PbGa4S7 exhibits a band gap of about 3.08 eV. LaS0.254Se0.746F's band gap is around 2.28 eV.